Zr2SC is a metallic conductor, and has no band gap.

ZrO2's band gap is around 5.8 eV.

It takes 2.5 eV to lift an electron across the band gap of Li2ZnGeSe4.

With a band gap of 2.42 eV, ZnSe0.91Te0.09 is a semiconductor.